The gap is 3.5 eV for cadmium iodide (CdI2), 2.45 eV for Cu2CdSiS4, 1.72 eV for Cd0.9Be0.1Te, 2.96 eV for Pb0.1Cd0.9I2, 4.75 eV for Rb2Cd(SeO3)2, 2.66 eV for Zn0.97Cd0.03Se, 0.75 eV for CeCd3P3, 3.59 eV for cadmium telluromolybdate (CdMoTeO6), 4.5 eV for cadmium(II) bromide (CdBr2) and 2.2 eV for AgCdAsS3.